The energy gap is 2.95 eV for Cs3Sb0.26Bi1.74Cl9 and 4.8 eV for cesium magnesium iodide.